Experimental results

- HgS (P3121): Pressure derivative of the bulk modulus, B0' = dB/dP (positive means stiffening on compression), of cinnabar HgS, from its cell volume up to 20 GPa, fitted together with B0 = 19.4 GPa: value (experimental) 11.1 1
- VC (Fm-3m, powder): Pressure derivative of the bulk modulus, dB/dP, of carbon-deficient VC0.85 under nearly hydrostatic compression up to 53 GPa (positive: the crystal stiffens with pressure; uncertainty 0.6; no phase transformation seen): value (experimental) 4.5 1
- BRu (P-6m2): Pressure derivative of the bulk modulus, B' = dB/dP (positive: stiffens on compression): upper end of the range 4-5.2 quoted from one experimental study (with B0 between 261 and 275 GPa): value (experimental) 5.2 1
- Fe(SbS2)2 (Pnma): Pressure derivative K' of the bulk modulus from the cell volume under hydrostatic pressure (third-order Birch-Murnaghan fit, 0 to 8.05 GPa, room temperature, K0 = 37.2 GPa; positive means stiffening): value (experimental) 7 1
- CaF2 (Fm-3m, powder): Zero-pressure volume of cotunnite-type (Pnma) CaF2 divided by that of the fluorite phase, ±0.01, extrapolated from high-pressure volumes at 300 K with K' fixed at 4.7 (below 1 means the Pnma phase is denser): value (experimental) 0.94 1
- SmMnO3 (Pnma, powder, orthorhombic perovskite, 300 K): B0' at room pressure, Murnaghan fit: value (experimental) 4.6 1
- BiTeBr (P3m1, powder, ordered layered BiTeI-type, P3m1, 300 K): B0' from Murnaghan fit to measured compression curve up to 4.93 GPa: value (experimental) 7.5 1
- N2 (Pa-3, 8 K): Mode Grüneisen parameter, -dln(frequency)/dln(volume), of the higher-frequency Tg libron of solid α-N2 at 8 K (positive: the frequency rises on compression); uncertainty ±0.10: value (experimental) 1.7 1